Some typical values of the gap are 4.0 eV for As₂O₃, 3.86 eV for Ag₂SO₄, 3.28 eV for Gd₂MoO₆, 3.2 eV for ScV0.6P0.4O4, 6.69 eV for Y₂SiO₅, 3.6 eV for NaSbO₃, 0 eV for PdCrO₂, 2.5 eV for Fe₁₀Ti₁₀O₃₅, 3.6 eV for Zn(OH)F and 1.5 eV for LaZnAsO.